Values from experiment

composition	bulk modulus (measured) [GPa]
Bi (R-3m, polycrystal, 295 K)	30.8
CdTe (F-43m)	43.7